Experimental results

Fe3Pb8F24 (P-1) was studied experimentally, and its unit cell equals 14.6 Å³ per atom.

Ce2Cu2Mg (P4/mbm) was studied experimentally, and its unit cell equals a = 7.87 Å, c = 3.87 Å.

As measured, Ba3GeI2 (Fddd) is found to have a unit cell of a = 10.06 Å, c = 29.61 Å.

Sr2TmRuO6 (P21/c, powder) was studied experimentally, and its unit cell equals a = 5.75 Å, b = 5.75 Å.

C8H4CuN4NiS4 (P42/mmc, 298 K) was studied experimentally, and its unit cell equals a = 6.81 Å, c = 16.17 Å, 17.1 Å³ per atom.

Tb2MgPd2 (P4/mbm) was studied experimentally, and its unit cell equals a = 7.63 Å, c = 3.81 Å, 22.1 Å³ per atom.

As measured, In2O3 (I213) is found to have a unit cell of a = 10.12 Å, 13.0 Å³ per atom.

Nb12O29 (Cmcm, orthorhombic 4x3 block shear structure, Cmcm setting, 200 K) was studied experimentally, and its unit cell equals a = 3.83 Å, b = 20.74 Å, c = 28.89 Å.

KPuCO5 (P63/mmc) was studied experimentally, and its unit cell equals a = 5.09 Å, c = 9.83 Å, 13.8 Å³ per atom.

As measured, RbBi2 (Fd-3m, powder, cubic MgCu2-type Laves phase) is found to have a unit cell of a = 9.59 Å.

ScRhGa (P63/mcm) was studied experimentally, and its unit cell equals c = 8.23 Å.

As measured, Co0.85Cu0.15 (Fm-3m, fcc (alpha Co) solid solution) is found to have a unit cell of a = 3.56 Å.

Al3Pt5 (Pbam, powder, Ge3Rh5 type) was studied experimentally, and its unit cell equals a = 5.42 Å, b = 10.7 Å, c = 3.96 Å.

As measured, Nd4Mn1.55Ag1.25Ge4 (C2/m, 296 K) is found to have a unit cell of a = 16.28 Å, b = 4.35 Å, c = 7.32 Å.

As measured, Tb3Cu4Ge4 (Immm) is found to have a unit cell of a = 4.2 Å, b = 6.64 Å, c = 13.93 Å, 17.6 Å³ per atom.

As measured, BH10C3NF4 (P21/m, 100 K) is found to have a unit cell of 8.8 Å³ per atom.